$E_g$(LaMg0.6667Ta0.3333O3) = 4.6 eV. Consider K7TaAs4, which has a bandgap of around 1.8 eV. SbTaO4 has a bandgap of 3.7 eV. How wide is the bandgap in Zn3Ta2O8? It's around 4.5 eV.